Some typical values of the band gap are 0 eV for ScTc₂, 0 eV for Rh₄Sc₅Si₁₀, 0 eV for ScPdGe and 1.86 eV for Cu₃ScS₃.